PrMnO3 is a semiconductor. Its band gap is 1.0 eV.

Strontium pyrovanadate (Sr2V2O7) is a semiconductor with a band gap of around 2.97 eV.